With a band gap of approximately 1.76 eV, strontium metaplumbate (SrPbO₃) is a semiconductor. It takes around 5.1 eV to lift an electron across the band gap of yttrium orthotantalate (YTaO₄).